Reported measurements

Mo3Sb7 (Im-3m, in the slightly tetragonal phase below 53 K, from 2.8 to 7.7 K, by heat capacity, on a single crystal) | experimental | Sommerfeld coefficient 31.8 mJ/(mol K²)